Cs2NaLa0.995Ce0.005Br6 is known to have an energy gap of 5.95 eV.

Take the energy gap of Cs4HgSe4HO0.5 to be approximately 1.7 eV.